CsBa₂Nb₃O₁₀ is a wide-gap material. Its bandgap is around 3.25 eV. How wide is the bandgap in CsZnLaTe₃? It's 2.12 eV. For CsSmGeSe₄, E_g = 2.2 eV. The conduction band of Cs₅Cu₃Cl₆I₂ lies approximately 3.74 eV above its valence band.